{"formula": "Cs2SiF6 (Fm-3m, at 589.3 nm)", "source": "lab-measured", "refractive index": 1.38}
{"formula": "K2CO3 (P21/c, at 589 nm, middle principal value)", "source": "lab-measured", "refractive index": 1.531}
{"formula": "HgS (P3121, at 10000 nm, along c, 295 K)", "source": "lab-measured", "refractive index": 2.8522}
{"formula": "Cd(NH3)2Cl2 (Cmm2, at 589 nm, greatest principal value)", "source": "lab-measured", "refractive index": 1.705}
{"formula": "CdGeP2 (I-42d, at 5000 nm, along c)", "source": "lab-measured", "refractive index": 3.1899}
{"formula": "MoPbO4 (I41/a, at 632.8 nm, along c)", "source": "lab-measured", "refractive index": 2.262}
{"formula": "NaAlAsO4F (C2/c, at 589 nm, least principal value)", "source": "lab-measured", "refractive index": 1.597}
{"formula": "NH3SO3 (Pbca, powder, at 589 nm, middle principal value)", "source": "lab-measured", "refractive index": 1.561}